Table 7. Band gap of some solids
Material	$E_g$ (eV)
Pb4SCl6	2.5
Pb2Se2O7	3.49
Pb2As2S5	1.64
Pb0.93Sn0.07Te	0.16
lead selenate (PbSeO4)	4.3
Pb2V3Se5O18	3.14
Rb4Pb(PSe4)2	2.22
plumbic oxide (PbO2)	1.7
PbSb2S4	1.13
Cs2PbI2Cl2	3.04